Reported measurements

| formula | unit cell, measured |
|---|---|
| CuPH4O5F (P21/c, 293 K) | 10.51 Å³ per atom |
| Sb2S2O (P-1, 296.15 K) | a = 8.153 Å, b = 10.717 Å, c = 5.796 Å |
| La2C2.946 (I-43d, 300 K) | a = 8.81 Å |
| Ce4CdPt (F-43m, powder) | a = 14.161 Å |
| C4H7O4N (P21) | 8.42 Å³ per atom |
| TlV5S8 (C2) | 17.02 Å³ per atom |
| Mg0.2Mn0.2Fe0.2Co0.2Ni0.2O (Fm-3m, rocksalt, 300 K) | a = 4.283 Å |
| Cs2PtF6 (P-3m1, powder, 298 K) | a = 6.225 Å, c = 5.018 Å |